{"formula": "HfGeO4 (I41/a, powder): Isothermal bulk modulus B0 = -V dP/dV at zero pressure, from the fall of the scheelite cell's volume under pressure up to 19.0 GPa, with no phase transition (positive: the volume shrinks)", "source": "measured", "value [GPa]": 242}
{"formula": "In5Bi3 (I4/mcm, powder): Pressure up to which In5Bi3, compressed without heating, is seen by X-ray diffraction to keep its ambient tetragonal I4/mcm structure (a lower bound: no transition was found up to this pressure)", "source": "measured", "value [GPa]": 25}